Pb2VO2(SeO3)2Cl's band gap is 2.41 eV. Another example is PrO2, with a band gap of around 2.0 eV.